Eg(Ba₂ZnS₃) = 3.18 eV. Zinc silicon diarsenide is known to have a band gap of approximately 1.7 eV. Zinc sulfide is a wide-gap material with a band gap of 3.67 eV. The band gap of Zn0.83Cd0.17Se is 2.49 eV.